For Ca3Al2Ge3O12, Eg = 6.0 eV.

Ta3Al is a metal (Eg = 0 eV).

Gadolinium aluminum borate has a band gap of 7.08 eV.

MnAl6 is metallic, so its band gap is 0 eV.